The band-gap energy is 1.75 eV for La₃Se₄Cl and 3.5 eV for Hg₂Cl₂.